The accepted value for the forbidden gap of TlDyP₂Se₆ is about 2.03 eV.

The forbidden gap of CeCd₃P₃ (0.75 eV) is narrower than that of potassium pentadecaphosphide (KP₁₅) (1.8 eV).

Aluminium phosphide has a 2.45 eV forbidden gap.